With a bandgap of about 1.86 eV, Ag0.5Ga0.5Ge0.5Se2 is a semiconductor. Consider Sr3GeOS4, which has a bandgap of 4.1 eV.